The conduction band of MgTiO3 lies around 3.7 eV above its valence band.

Ti0.993V0.007O2 is characterized by a forbidden gap of approximately 3.18 eV.

La2MoO6 is a wide-gap material. Its forbidden gap is 3.65 eV.

CuCrO2 has a wider forbidden gap (3.2 eV) than LaFe0.5Mo0.5O3 (2.03 eV).

Zn4B6O13 is characterized by a forbidden gap of 5.8 eV.